bismuth nickelate (BiNiO3)
Bandgap: 1.1 eV

trinickel boride
Bandgap: 0 eV